Bi2Ga4O9 is a semiconductor. Its band gap is 2.75 eV.

The band gap of Rh2Ga9 is 0 eV, as it is metallic.

Fe1.4Ga0.6O3 is a semiconductor whose band gap is 2.46 eV.

The band gap in cadmium thiogallate amounts to approximately 3.44 eV.

The accepted value for the band gap of KGaSnS4 is approximately 2.1 eV.

LiGa2Rh is metallic, so its band gap is 0 eV.

How wide is the band gap in Cs2Ga2Se5? It's around 2.08 eV.

How wide is the band gap in gallium antimonide (GaSb)? It's 0.7 eV.

E_g(CuGa0.95In0.05S2) = 2.41 eV.

Silver gallium selenide possesses a band gap of around 1.8 eV.